The accepted value for the forbidden gap of lead chloride fluoride is 5.2 eV.

Cu2PbO2 has a 1.7 eV forbidden gap.

Lead carbonate (E_g = 4.4 eV) is a wide-gap material.

CsPbBr0.9Cl2.1 possesses a forbidden gap of 2.72 eV.

Ag7PbP3S12 (E_g = 2.09 eV) is a semiconductor.

Pb4SeBr6 has a 1.6 eV forbidden gap.